Measured properties

Sr2ZnCu2(SO)2 (I4/mmm) | experimental | band gap 2.5 eV